Band-gap energy
- Re3Si5Y2: 0 eV
- yttrium oxide fluoride (YOF): 7.2 eV
- yttrium tantalate (YTaO4): 5.1 eV
- cesium lithium yttrium bromide (Cs2LiYBr6): 5.7 eV
- Ba2YInSe5: 2.31 eV
- Y3GaO6: 5.49 eV
- YSi3Ni: 0 eV
- YNi5: 0 eV
- yttrium dicarbide: 0 eV
- Cu3YSe3: 0.88 eV